What is the gap of ScRh₂? It has none, as it is a metal. What is the gap of Ta₃Rh? It has none, as it is a metal. How wide is the gap in CuRhO₂? It's approximately 1.9 eV. What is the gap of YRh₄B₄? It has none, as it is a metal.